The band gap is 3.6 eV for tricalcium tungstate (Ca₃WO₆), 1.2 eV for tungsten diselenide, 3.6 eV for strontium magnesium tungstate, 3.66 eV for Nd₃WO₆Cl₃, 1.8 eV for CuBi(WO₄)₂, 1.97 eV for Cu₂WO₄, 4.0 eV for zirconium tungstate, 0 eV for MoWC₂, 0 eV for tungsten semicarbide (W₂C) and 9.3 eV for xenon.